Laboratory data

compound, source, net moment [μB per formula unit]
"Th2Fe17 (R-3m, at 5 K, by SQUID magnetometry, on a powder)", experimental, 30.4
"Sr2FeMoO6 (I4/mmm, give or take 0.1, with Fe on 4.7% of the Mo sites, at 5 K, by SQUID magnetometry, on a polycrystal)", experimental, 3.8
"As4U3 (I-43d, at 4 K, from the magnetisation, on a single crystal)", experimental, 5.55
"As2CuU (P4/nmm, by magnetic measurements, on a single crystal)", experimental, 1.27
"MnNb4S8 (P63/mmc, at 2 K, by magnetometry, on a single crystal)", experimental, 4.2
"Dy(HO)3 (P63/m, along c, by magnetisation measurements, on a single crystal)", experimental, 9.6
"Co2MnSn (Fm-3m, at 5 K, by SQUID magnetometry, on a polycrystal)", experimental, 5.03
NiCr2O4 (I41/amd), experimental, 0.3
"Be2Fe (P63/mmc, at 5 K, by magnetisation measurements)", experimental, 1.94
"TiCo2Sn (Fm-3m, at 5 K, by SQUID magnetometry, on a polycrystal)", experimental, 1.97
"UAlRh (P-62m, at 2 K, by magnetometry, on a single crystal)", experimental, 1.05
"Lu2V2O7 (Fd-3m, at 5 K, by magnetisation measurements, on a polycrystal)", experimental, 1.94
"MnNiSb (F-43m, at 5 K, by SQUID magnetometry, on a polycrystal of several large grains)", experimental, 4.02
"PrRu2Si2 (I4/mmm, by magnetisation measurements, on a single crystal)", experimental, 2.7
"GdFe3 (R-3m, at 2 K, by SQUID magnetometry, on a polycrystal)", experimental, 1.61
"Mn3O4 (I41/amd, the net moment of a spiral magnetic structure, on a single crystal)", experimental, 1.85
"MnP (Pnma, roughly, in the ferromagnetic phase, which becomes helical below 50 K)", experimental, 1.29
MnCoGe (Pnma), experimental, 4.13